NbSiAs is a metallic conductor, and has no forbidden gap. Consider EuCu2SiS4, which has a forbidden gap of approximately 2.36 eV. Ca0.999Eu0.001MgSi2O6 is an insulator whose forbidden gap is 7.9 eV. The valence and conduction bands of Mn0.47Zn0.53SiN2 are separated by 3.8 eV.